compound, source, value [eV]
"LuVO4 (I41/a): Band gap of scheelite-type LuVO4 under a pressure of about 8 GPa, just above its formation from the zircon phase (the gap itself, not a shift)", measured, 2.94
"CdTe (F-43m, film, 5 K): Band gap at 5 K (high-energy edge of the photoluminescence) of a (001) CdTe/ZnTe superlattice with 56 Å CdTe and 50 Å ZnTe layers, about 17 Cd planes and 16 Zn planes per period", measured, 1.67
"MgO (Fm-3m, film, 2.3 nm): Approximate shift of the Fermi level within the gap (positive is towards the valence band) in an 11-monolayer MgO film on Mo(001) with N on 4% of the anions, relative to an undoped film of the same thickness. The N site was not determined and may include N-N dimers", measured, 1
"GaCuSe2 (I-42d): Band-gap bowing parameter b of CuGa1-xInxSe2 over the whole range of x, in Eg = (1-x)Eg(CuGaSe2) + x Eg(CuInSe2) - b x(1-x); positive means the gap lies below the straight line (uncertainty 0.08 eV)", measured, 0.033
"ZnS (P63mc, 2 K): Depth of the indium donor level below the conduction band edge in hexagonal ZnS (positive = below the edge), lower end of the estimated range of 0.4 to 0.6 eV", measured, 0.4
"CdSe (F-43m, 295 K): Room-temperature band-gap bowing parameter b of zincblende Cd1-xZnxSe over x = 0 to 1 (positive: the gap lies b·x(1-x) below the straight line between CdSe and ZnSe), with one outlying sample at 44% Zn left out of the fit", measured, 0.41
"SiC (P63mc, 6-layer polytype): Energy of a 3T2 excited level of neutral Mo4+ above its 3A2 ground level, on a quasi-cubic Si site in 6H-SiC (the higher of two zero-phonon absorption lines identified by magnetic resonance; not a distance from a band edge)", measured, 1.169
"GeS (Pnma): Photon energy of the maximum of the sub-gap Bi impurity photoconductivity band in GeS doped with 1 at.% Bi, shifted down from 1.34 eV at 0.1 at.% Bi; the intrinsic band-to-band maximum of undoped GeS is at 1.65 eV at 293 K", measured, 1.3
"SiC (P63mc, 6-layer polytype): Depth of the vanadium acceptor level below the conduction band edge in 6H-SiC (Ec minus level, positive is deeper in the gap)", measured, 0.66
"BaTiO3 (Pm-3m, powder): Formation enthalpy of the TiO2 partial Schottky defect (a Ti vacancy with its two compensating O vacancies, not an isolated vacancy) in BaTiO3 equilibrated in air at high temperature; positive means it costs energy", measured, 2.89
"TiSi2 (Cmcm, film): Activation energy (kinetic barrier, not an enthalpy) of the C49-to-C54 transition in arsenic-containing polycrystalline TiSi2 films formed on Si implanted with 5e15 As/cm2, up from 3.5 eV at 2e15 As/cm2; the authors ascribe the rise to arsenic precipitates pinning the C49 phase", measured, 7.8
"LiGaS2 (Pna21): Activation energy for thermal quenching of the blue (425 nm) sulfur-vacancy luminescence in LiGaS2, that is, the barrier from the vacancy's relaxed excited state to non-radiative decay (not a formation energy)", measured, 0.35